LaIrAs is a metal ($E_g$ = 0 eV).

What is the gap of V3Ir? It has none, as it is a metal.

IrOsY is a metallic conductor, and has no gap.

What is the gap of Eu2Ga3Ir? It has none, as it is a metal.

UIr3 is a metal, with no gap.

The gap of Ir3Si5 is approximately 1.2 eV.

UPt4Ir is a metal ($E_g$ = 0 eV).

With a gap of 0.15 eV, CuIr2S4 is a narrow-gap material.

With a gap of about 0.4 eV, IrAsSb is a narrow-gap material.

With a gap of approximately 0.3 eV, Sr2CeIrO6 is a narrow-gap material.